Experiment gives YbAlB4 (Pbam, roughly, at a low temperature, by heat capacity) a Sommerfeld coefficient of 130 mJ/(mol K²).
Experiments find that CeRh2Si2 (I4/mmm, in the antiferromagnetic state) has a Sommerfeld coefficient of 23 mJ/(mol K²).
Experiment gives YbBiPt (F-43m, roughly, in a heavy-fermion state) a Sommerfeld coefficient of 8000 mJ/(mol K²).
Experiments find that UIr (P21) has a Sommerfeld coefficient of 49 mJ/(mol K²).
Experiments find that ZrNi2Ga (Fm-3m, below 4 K, from the heat capacity, on a polycrystal) has a Sommerfeld coefficient of 17 mJ/(mol K²).
Experiments find that SnAs (Fm-3m, from 0.4 to 6 K, by thermal relaxation calorimetry, on a crystal) has a Sommerfeld coefficient of 2.7 mJ/(mol K²).
Experiments find that OsO2 (P42/mnm, roughly, from the heat capacity) has a Sommerfeld coefficient of 6.1 mJ/(mol K²).
Experiment gives Ta2Se (P4/nmm, from the low-temperature heat capacity, on a polycrystal) a Sommerfeld coefficient of 12 mJ/(mol K²).
Experiment gives CeAl4Ni (Cmcm, extrapolated to 0 K, from the heat capacity, on a single crystal) a Sommerfeld coefficient of 175 mJ/(mol K²).
Experiments find that CeCoSi (P4/nmm, in the antiferromagnetic phase, below 6 K, from the heat capacity, on a polycrystal) has a Sommerfeld coefficient of 24 mJ/(mol K²).
Experiment gives BaPtP (P213, from 2.0 to 3.2 K, from the heat capacity, on a polycrystal) a Sommerfeld coefficient of 2.7 mJ/(mol K²).
Experiment gives MgNi3C (Pm-3m, below 30 K, from the normal-state heat capacity, on a polycrystal) a Sommerfeld coefficient of 31 mJ/(mol K²).
Experiment gives NiBi3 (Pnma, from the low-temperature heat capacity, on a polycrystal) a Sommerfeld coefficient of 11 mJ/(mol K²).
Experiment gives UAlRh (P-62m) a Sommerfeld coefficient of 75 mJ/(mol K²).
Experiments find that LaCu3Ru4O12 (Im-3, at a low temperature, from the specific heat, on a polycrystal) has a Sommerfeld coefficient of 138 mJ/(mol K²).
Experiments find that SrRh2 (Fd-3m, by heat capacity, on a polycrystal) has a Sommerfeld coefficient of 27 mJ/(mol K²).
Experiments find that Sn4Ir (I41/acd, below 2.5 K, by specific heat, on a single crystal) has a Sommerfeld coefficient of 5.5 mJ/(mol K²).
Experiments find that Mo3P (I-42m, by heat capacity, on a polycrystal) has a Sommerfeld coefficient of 10 mJ/(mol K²).
Experiments find that CaGe3 (I4/mmm, from the heat capacity) has a Sommerfeld coefficient of 6.3 mJ/(mol K²).